The energy gap of Pb0.94Ge0.06Se (0.28 eV) is narrower than that of PbSbO₂I (2.48 eV).

TlPb2Br0.5I4.5 exhibits an energy gap of approximately 2.39 eV.

For Ba₂PbO₄, E_g = 1.7 eV.